Reported measurements

compound & method & unit cell \\
\hline
Sm3Si2ClO8 (Pnma) & experiment & a = 7.02 Å, b = 18.01 Å, c = 6.27 Å, 14.1 Å³ per atom \\
MnP3H12CN3O6 (P-1, 302 K) & experiment & 10.7 Å³ per atom \\
InCuS2 (P63mc) & experiment & a = 3.91 Å, c = 6.43 Å \\
CeSmI4 (C2/c) & experiment & 38.0 Å³ per atom \\